For In, the band gap is zero.

CuInSe2 is known to have a band gap of about 1.02 eV.